Table 5. Bandgap of some solids
Material	Eg (eV)
Ge(SeO3)2	5.27
Hg2GeSe4	1.17